The bandgap of KBa₂SnS₄Cl is around 2.3 eV.

KB₃P₂S₁₀ is characterized by a bandgap of approximately 3.49 eV.

Going from potassium tetratitanate (K₂Ti₄O₉) to K₃Ta₃Si₂O₁₃, the bandgap rises from 3.54 eV to 4.1 eV.